LaMg0.6667Ta0.3333O3
Gap: 4.6 eV

magnesium ditantalate (MgTa2O6)
Gap: 4.28 eV

KTaO3 (perovskite)
Gap: 3.57 eV

TaGe0.5Si1.5
Gap: 0 eV

copper tantalum sulfide (Cu3TaS4)
Gap: 2.75 eV

bismuth orthotantalate (BiTaO4)
Gap: 2.7 eV